Band gap
- Co2Ge3Te3: 0.77 eV
- Co2Nb: 0 eV
- BaCoSO: 1.3 eV
- UCo2: 0 eV